| Material | Eg (eV) |
|---|---|
| Hf3SeS5 | 1.73 |
| Sr2Sb2S3O2 | 2.44 |
| Rb2Gd4Cu4S9 | 1.94 |
| ZnEuGeS4 | 2.26 |